Laboratory data

As measured, C9H10AgN4 (P-1, 273 K) is found to have a unit cell of 10.81 Å³ per atom.
As measured, LaV3O9 (P21/m) is found to have a unit cell of a = 4.949 Å, b = 9.547 Å, c = 7.411 Å.
C10H4CuN4O12U (P-1, 298 K) was studied experimentally, and its unit cell equals 11.83 Å³ per atom.
LaAsS (Pnma, powder) was studied experimentally, and its unit cell equals a = 5.708 Å, b = 5.692 Å, c = 17.553 Å.
As measured, Fe2SiO4 (Pnma, powder, 300 K) is found to have a unit cell of a = 10.479 Å.
As measured, AlNi2Pt (Pm-3m, polycrystal) is found to have a unit cell of a = 3.68 Å.
As measured, Mg2Sn (Fm-3m) is found to have a unit cell of a = 6.759 Å, 25.73 Å³ per atom.
C4H10O3NCl (P21, 150 K) was studied experimentally, and its unit cell equals 10.24 Å³ per atom.
As measured, C12H12Cl2CuN4O10 (P-1, 293 K) is found to have a unit cell of 11.15 Å³ per atom.
C9H6O2 (P-1, 293 K) was studied experimentally, and its unit cell equals 10.64 Å³ per atom.
Pr4Se3N2 (C2/c) was studied experimentally, and its unit cell equals 24.10 Å³ per atom.
As measured, CeGa8Pd3 (R-3m, 293 K) is found to have a unit cell of a = 12.006 Å, c = 14.707 Å, 17.00 Å³ per atom.
As measured, SnH20C6N2Cl2O2 (Cc, 100 K) is found to have a unit cell of 11.55 Å³ per atom.
C22H30N2O4 (P-1, 295 K) was studied experimentally, and its unit cell equals a = 6.936 Å, b = 6.957 Å, c = 12.003 Å.
SrAl4Ir2 (P4/ncc, 295 K) was studied experimentally, and its unit cell equals a = 7.976 Å.
H11C2NO2 (Pna21) was studied experimentally, and its unit cell equals a = 12.706 Å, b = 4.739 Å, c = 8.846 Å, 8.32 Å³ per atom.